[experimental] YVO4 (I41/amd): Approximate wavenumber of the O-H stretching mode (0 to 1 transition) of hydrogen impurity in YVO4, bound to oxygen as hydroxyl (not H replacing O); the O-H dipoles lie in the plane perpendicular to the c axis: value = 3307 cm-1